The valence and conduction bands of FeNiSb6 are separated by 0.16 eV. FeAgO2 (E_g = 1.82 eV) is a semiconductor. FeCo has a band gap of 0 eV. It is a metal. For Fe10Ti10O35, the band gap is 2.5 eV. Tm2Fe3Si5 is a metal, with no band gap. With a band gap of 2.08 eV, ferrous niobate is a semiconductor. The band gap of PtFe is 0 eV, as it is metallic. PrFe4P12 has no band gap: it is a metal. For YbFe4P12, the band gap is zero. For iron(II) chromite, E_g = 2.5 eV.